For Cu1.95Zn1.1Sn0.96Se4, the band gap is about 1.01 eV. Going from CsSnBr2Cl to BaZnSnS4, the band gap rises from 2.1 eV to 3.25 eV. What is the band gap of Li2BaSnS4? It is approximately 3.07 eV.